Table 3. Band-gap energy of some solids
Material	E_g (eV)
Zn0.88Mn0.12Te	2.32
BaMnSnS₄	1.9
TbMn₂O₅	1.4
MnP₄ (C2/c)	0.28
Mn₁₅Si₂₆	0.7
PdMn	0